Band gap
- LaOMnAs: 1.07 eV
- lanthanum manganite (LaMnO₃): 1.1 eV